Values from experiment

## C (P63/mmc, film, 1 layer): Al–C distance, projected onto the sheet's plane, for one Al atom replacing one C atom (three-coordinated) in free-standing monolayer graphene; ±0.05 Å. The Al sits out of the plane, so the true bond is longer than this projection
Lab-measured results
value: 1.65 A

## NaNbO3 (R3c, powder): Lattice constant a (hexagonal axes) of the ilmenite R-3 polymorph of NaNbO3 (absolute value, not a change)
Lab-measured results
value: 5.343 A

## Bi2TeSe2 (R-3m, powder): Lattice constant c (hexagonal axes) of rhombohedral Bi2Se2Te compressed to 6.8 GPa
Lab-measured results
value: 27.749 A

## CaSiO3 (P-1): Mean (Si,Ge)-O bond length at tetrahedral site T3 (62.9% Ge on that site) in wollastonite with 40% of all Si replaced by Ge; an average over Si and Ge
Lab-measured results
value: 1.684 A

## BiI (C2/m, 310 K): Lattice constant b (chain axis) of beta-Bi4I4 (C2/m, single-layer stacking) at 310 K; almost unchanged from the 4.4304 A of alpha-Bi4I4 (C2/m, double-layer stacking) at 300 K
Lab-measured results
value: 4.4288 A

## TePb (Fm-3m, 295 K): Ni-Te nearest-neighbour distance around dilute Ni (1e19 per cm3) in PbTe at 295 K, with about 5.3 Te neighbours; far shorter than the host's first-shell distance of 3.23 A. The local structure is NiTe2-like, with some Ni-Ni neighbours, and not that of Ni on an ideal Pb site
Lab-measured results
value: 2.587 A

## InN (P63mc, film): Mean In-N nearest-neighbour bond length with 76% of the In in InN replaced by Ga (uncertainty 0.01 A; 2.15 A in pure InN)
Lab-measured results
value: 2.09 A

## Mo (Im-3m): Fe-Mo second-neighbour distance around substitutional Fe in ion-implanted bcc Mo (about 2.5 at.% Fe at peak, annealed at 700 C, with many neighbouring vacancies and some Fe clustering); the second-neighbour distance in pure Mo is 3.147 A
Lab-measured results
value: 3.1 A

## Mn3Ge (P63/mmc, 295 K): Lattice constant a at room temperature, in the 120° antiferromagnetic state (Néel temperature 365 K); the value itself, not a change
Lab-measured results
value: 5.3315 A

## La(FeSb3)4 (Im-3, 296 K): Metal-Sb bond length at room temperature, averaged over the shared Fe/Co site, in LaFe4Sb12 with Co in place of 31.5% of the Fe and the La site 74% occupied (La0.743Fe2.74Co1.26Sb12)
Lab-measured results
value: 2.5422 A

## CoSb3 (Im-3, 293 K): Cubic lattice constant compressed by a pressure of 31.2 GPa at 293 K, just before Sb atoms begin to enter the cage voids, down from 9.0206 A at 0.1 GPa in the same run
Lab-measured results
value: 8.4124 A

## FePt (P4/mmm, polycrystal, 295 K): Lattice constant c of L10 FePt under a pressure of 11.8 GPa at room temperature, down from 3.7261 A at 0.1 GPa
Lab-measured results
value: 3.663 A

## AlF3 (R-3c, powder, 295 K): Hexagonal lattice constant c of R-3c AlF3 compressed to 49.3 GPa, down from 12.4456 Å at ambient pressure
Lab-measured results
value: 11.96 A

## LiNbO3 (R3c, powder): Mean Fe-O bond length of mostly Fe2+ on the Li site in reduced LiNbO3 with 1 mol% Fe (the mean Li-O bond in the undoped crystal is about 2.16 A)
Lab-measured results
value: 2.12 A

## LaNbO4 (C2/c): Length of the two long Nb-O contacts (fifth and sixth oxygen neighbours of Nb) at 1.55 GPa hydrostatic pressure, down from 2.536 A at room pressure (uncertainty 0.020 A)
Lab-measured results
value: 2.483 A

## SnO2 (P42/mnm, 295 K): Cubic lattice constant of the fluorite-type phase made from rutile SnO2, at about 25 GPa and room temperature (±0.005 A). The phase was indexed as fluorite here and later refined as Pa-3 modified fluorite
Lab-measured results
value: 4.925 A

## NiO (R-3m, powder): Cubic rock-salt lattice constant of undoped NiO nanoparticles, the reference for a series that contracts as Fe replaces 1 to 10% of the Ni
Lab-measured results
value: 4.1852 A

## CdO (Fm-3m, powder, 295 K): Magnitude of the quadratic bowing parameter of the nearest-neighbour Cd-O bond length in Cd1-xCaxO against Ca fraction x (0 to 0.9); the bond lengthens monotonically with x and lies below a linear variation
Lab-measured results
value: 0.026 A

## Mg (P63/mmc, powder, 300 K): Lattice constant c of hcp Mg under a pressure of 9.2 GPa at 300 K (about 5.21 A at zero pressure)
Lab-measured results
value: 4.91 A

## BiI (C2/m, 300 K): Lattice constant c of alpha-Bi4I4 (C2/m, two layers per cell, monoclinic angle 92.93 deg) at 300 K; it nearly halves to 10.494 A in beta-Bi4I4 (C2/m, one layer per cell, 107.96 deg) at 310 K
Lab-measured results
value: 19.976 A

## Pt (Fm-3m): Cubic lattice constant of fcc Pt compressed to 21.4 ± 1.4 GPa (ruby scale, helium medium) at room temperature, down from 3.92268 A at ambient pressure
Lab-measured results
value: 3.836 A

## Na2Mg(CO3)2 (R-3): C-O bond length under 5.95 GPa of hydrostatic pressure at room temperature, against 1.282 A at zero pressure (unchanged within the 0.005 A error)
Lab-measured results
value: 1.277 A

## TiAl (P4/mmm, polycrystal): Lattice constant a of the γ-TiAl phase (face-centred tetragonal cell, √2 times the primitive a) at room temperature with 5 at.% Nb in place of Ti in a Ti-44Al-0.2B alloy, up from 4.0107 Å without Nb
Lab-measured results
value: 4.0146 A

## AgSbTe2 (P4/mmm, powder, 295 K): Lattice constant c (hexagonal axes, three formula units per cell) of AgSbTe2 refined in the cation-ordered R-3m structure at room temperature; Raman and NMR favour R-3m, while diffraction alone fits P4/mmm almost equally well
Lab-measured results
value: 21.073 A

## Bi2TeSe2 (R-3m, powder): Lattice constant c (hexagonal axes) of rhombohedral Bi2Se2Te compressed to 5.5 GPa
Lab-measured results
value: 27.901 A

## Ba3NaIrO6 (R-3c): Ru-O bond length (six equal bonds) on the octahedral Ir site when all Ir is replaced by Ru, in isostructural Ba3NaRuO6; the Ir-O bond of Ba3NaIrO6 is 1.997 A in the same study
Lab-measured results
value: 1.991 A